Table 8. Band gap of some solids
Material	Eg (eV)
PrMo6Se8	0
Cu2CeSe3	0.22
CsAgSe4	1.63
Li0.5Ag0.5GaSe2	2.2